The band gap in La2MoO6 amounts to approximately 3.65 eV.

With a band gap of approximately 2.7 eV, strontium magnesium molybdenum oxide (Sr2MgMoO6) is a semiconductor.

What is the band gap of molybdenum phosphide? It has none, as it is a metal.

NaMo6S8 has a band gap of 0 eV. It is a metal.

Cs2Mo12Se14 is a metal (E_g = 0 eV).

The conduction band of NiMoO4 (C2/m) lies 2.2 eV above its valence band.

For Mo3Tc, the band gap is zero.

E_g(dibismuth trimolybdenum dodecaoxide (Bi2Mo3O12)) = 2.88 eV.

The valence and conduction bands of InSbMoO6 are separated by about 2.9 eV.

For InMo3Se3, the band gap is zero.